Band gap
- PbSbO₂Br: 2.67 eV
- UPdSb: 0 eV
- Sb0.4Bi0.6SeI: 1.34 eV
- antimony telluride: 0.3 eV
- trisodium antimonide: 1.1 eV
- cesium antimony iodide (Cs₃Sb₂I₉): 2.04 eV
- U₃Sb₄Rh₃: 0 eV
- Ga0.877In0.123As0.112Sb0.888: 0.58 eV
- Bi0.6Sb1.4Te3: 0.18 eV
- SrOs₄Sb₁₂: 0 eV